Another example is thallium tetrathiophosphate (Tl3PS4), with a band gap of about 2.2 eV. Consider Cu0.735Ga0.71Ge0.285S2, which has a band gap of 2.11 eV.